Ba2YGaTe5
Band gap: 1.08 eV

Ge8Sb2Te11
Band gap: 0.58 eV

rubidium telluride
Band gap: 3.3 eV

thulium(II) telluride (TmTe)
Band gap: 0.3 eV